LuFeO₃ is a semiconductor. Its energy gap is 2.06 eV. LuIn₃ is a metal (Eg = 0 eV). LuRh₄B₄ is metallic, so its energy gap is 0 eV. Lu0.5Yb0.5VO4 is known to have an energy gap of around 3.66 eV. LuRhO₃ (Eg = 2.2 eV) is a semiconductor. LuCo₂ has no energy gap: it is a metal. La₃LuSe₆ is a semiconductor with an energy gap of about 1.26 eV. Lu(FeGe)₂ has an energy gap of 0 eV. It is a metal. Lutetium manganite possesses an energy gap of 1.1 eV. The energy gap of lutetium aluminum garnet is about 7.0 eV.